Going from Na₆Cd₇S₁₀ to NaTePO₅, the band gap rises from 2.62 eV to 3.83 eV.

What is the band gap of NaMo₆S₈? It has none, as it is a metal.

Na₃Si₁₇ has no band gap: it is a metal.

Na₂SnO₃ possesses a band gap of 4.2 eV.

The band gap of NaNbO₃ is around 3.4 eV.